Reported measurements

[measured] SrO (Fm-3m): melting point = 2804 K
[measured] MgO (Fm-3m): melting point = 3099 K
[measured] Mn2SiO4 (Pnma): melting point = 1618 K
[measured] AlI3 (P21/c): melting point = 461.4 K
[measured] Cu5Ca (P6/mmm): melting point = 1223 K
[measured] TmPS4 (I41/acd): melting point = 1363 K
[measured] Gd6Ru2In (Immm, polycrystal): melting point = 1140 K
[measured] Er26Ru8In9 (P4/mbm, polycrystal): melting point = 1343 K
[measured] SbSeI (Pnma): melting point = 721 K
[measured] CsCSN (Pm-3m): melting point = 479 K
[measured] C9H8ClNO3 (P-1): melting point = 381 K
[measured] AgInP2Se6 (P-31c): melting point = 946 K
[measured] BaI2 (Pnma): melting point = 984 K
[measured] C23H12F3NO6S4 (P-1): melting point = 524 K
[measured] CaWO4 (I41/a): melting point = 1853 K
[measured] Nd26Ru8In9 (P4/mbm, polycrystal): melting point = 1085 K
[measured] C12H12O4 (C2/m): melting point = 433 K
[measured] CaMg2 (P63/mmc): melting point = 993.2 K
[measured] RbF (Fm-3m): melting point = 1066 K
[measured] Dy2S3 (I-43d, polycrystal): melting point = 1971 K
[measured] RbMnF3 (Pm-3m): melting point = 1259 K
[measured] C22H12O2S3 (Pnma): melting point = 535 K
[measured] C6H11F6N2Ta (P212121): melting point = 275 K
[measured] Cu3AsS4 (Pmn21): melting point = 967 K
[measured] NaNbO3 (Pm-3m): melting point = 1698 K
[measured] Cs3PrCl6 (Fm-3m): melting point = 1093 K
[measured] K3NdCl6 (Fm-3m): melting point = 973 K
[measured] ZnAl2O4 (Fd-3m): melting point = 2223 K
[measured] CaZrO3 (Pm-3m): melting point = 2638 K
[measured] MgZn2 (P63/mmc): melting point = 863 K
[measured] N2 (P63/mmc): melting point = 63.15 K
[measured] Ca5P3O12F (P63/m): melting point = 1918 K